The band gap is 1.71 eV in silicon phosphide (SiP), against 1.6 eV in ZnSnP₁₄. Cadmium germanium diphosphide (CdGeP₂) is characterized by a band gap of 1.8 eV. MgTi₂(PO₅)₂ is known to have a band gap of 3.37 eV. What is the band gap of gallium phosphide (GaP)? It is around 2.26 eV. The valence and conduction bands of BaSn(PO₄)₂ are separated by 3.65 eV. Going from iron tetraphosphide (FeP₄) to LiEuPSe₄, the band gap rises from 0.32 eV to 2.0 eV. BaNb₂P₂O₁₁ ($E_g$ = 3.55 eV) is a wide-gap material. Another example is ScV0.6P0.4O4, with a band gap of around 3.2 eV.